Zr3N4 (I-43d)
Band gap: 1.6 eV

C24H56BiI9N4
Band gap: 1.58 eV

Ca2Si5N8
Band gap: 4.96 eV

C24H26N2O2S2
Band gap: 2.74 eV

Li3CaMnN3
Band gap: 1.19 eV

LiMgN
Band gap: 3.3 eV